{"formula": "Na3FePCO7 (P21/m)", "source": "measured", "unit cell": "11.8 Å³ per atom"}
{"formula": "KTiH2S2O9 (P21/m, 150 K)", "source": "measured", "unit cell": "11.9 Å³ per atom"}
{"formula": "Ir0.835Mo0.165 (Fm-3m)", "source": "measured", "unit cell": "a = 3.85 Å"}
{"formula": "VAg(PS3)2 (P2/c)", "source": "measured", "unit cell": "a = 6.75 Å, b = 10.68 Å, c = 5.92 Å"}
{"formula": "Li15Pd4 (I-43d, powder, cubic I-43d)", "source": "measured", "unit cell": "a = 10.68 Å"}
{"formula": "KErF4 (P31, 293 K)", "source": "measured", "unit cell": "a = 14.13 Å, c = 10.16 Å, 16.3 Å³ per atom"}
{"formula": "SmOF (Pnma)", "source": "measured", "unit cell": "a = 6.24 Å, b = 3.77 Å, c = 6.9 Å"}
{"formula": "C8H6BrN3O2 (P-1, 298 K)", "source": "measured", "unit cell": "a = 4.83 Å, b = 9.64 Å, c = 9.81 Å"}